Experimental results

La2LiOsO6 (P21/c, powder, 295 K) by measurement -> unit cell a = 5.561 Å, b = 5.657 Å